Reported measurements

[experimental] Mn3Rh (Pm-3m): unit cell = a = 3.81 Å
[experimental] CaMnSi (P4/nmm): unit cell = a = 4.181 Å, c = 7.143 Å, 20.81 Å³ per atom
[experimental] Ni0.46Au0.54 (Fm-3m, nanostructure): unit cell = a = 3.87 Å
[experimental] YbRhPb (P-62m): unit cell = a = 7.67 Å
[experimental] RuGe (P213): unit cell = a = 4.847 Å
[experimental] CHO2N (P-1): unit cell = 10.70 Å³ per atom
[experimental] Mg1.5Fe0.5SiO4 (Imma): unit cell = a = 5.719 Å, b = 11.511 Å, c = 8.302 Å
[experimental] ScRe2 (P63/mmc): unit cell = a = 5.271 Å, c = 8.592 Å, 17.23 Å³ per atom
[experimental] KYS2 (R-3m, 293 K): unit cell = a = 4.022 Å, c = 21.884 Å, 25.54 Å³ per atom
[experimental] KMo3P2O14 (P21/m): unit cell = 13.54 Å³ per atom
[experimental] C2H5O2N (P21/c, 313 K): unit cell = 7.74 Å³ per atom
[experimental] La3F2Se2TaO4 (Pnma, orthorhombic La3F2Se2NbO4 type, Pnma setting, 293 K): unit cell = a = 11.326 Å, b = 3.998 Å, c = 18.117 Å
[experimental] ZrCo0.75Ir0.25Sb (F-43m, 295 K): unit cell = a = 6.131 Å
[experimental] PdBr2 (C2/c): unit cell = 27.39 Å³ per atom
[experimental] Pb2Au (I4/mcm): unit cell = a = 7.31 Å, c = 5.644 Å, 25.13 Å³ per atom
[experimental] BaLi9B15CO30 (P-31c, 298 K): unit cell = a = 8.86 Å, c = 15.148 Å, 9.19 Å³ per atom
[experimental] CuTeBr (Fddd): unit cell = a = 14.17 Å, b = 23.22 Å, c = 23.22 Å, 26.53 Å³ per atom
[experimental] DyBRh3 (Pm-3m): unit cell = a = 4.168 Å, 14.48 Å³ per atom
[experimental] Mg2PtO4 (Fd-3m): unit cell = a = 8.521 Å
[experimental] C10H18CoNa2O16 (C2/m, 293 K): unit cell = 9.76 Å³ per atom
[experimental] TiI0.917N (Pmmn): unit cell = b = 3.94 Å
[experimental] V0.26Al0.74N (Fm-3m, cubic NaCl structure): unit cell = a = 4.113 Å
[experimental] Pd17Se15 (P432): unit cell = a = 10.606 Å, 18.64 Å³ per atom
[experimental] As2S3 (P21/c): unit cell = 23.14 Å³ per atom
[experimental] H4C6N3Cl (P-1, 100 K): unit cell = 10.63 Å³ per atom
[experimental] YGa (Cmcm): unit cell = a = 4.302 Å, b = 10.86 Å, c = 4.073 Å, 23.79 Å³ per atom
[experimental] Cs2OsBr6 (Fm-3m, 80 K): unit cell = a = 10.576 Å
[experimental] CaMoO4 (I41/a, powder, tetragonal scheelite): unit cell = a = 5.224 Å, c = 11.427 Å
[experimental] LiGa2Rh (Fm-3m, 295 K): unit cell = a = 6 Å
[experimental] Rb0.93Co1.87Se2 (I4/mmm): unit cell = a = 3.87 Å
[experimental] ScSn2 (I41/amd, 293 K): unit cell = a = 4.233 Å, c = 31.039 Å
[experimental] Eu3Bi2S4F4 (I4/mmm, powder, tetragonal 3244-type, 300 K): unit cell = a = 4.077 Å, c = 32.433 Å